The band gap is 1.62 eV in RbTb2CuSe4, against 1.26 eV in CuInGeSe4.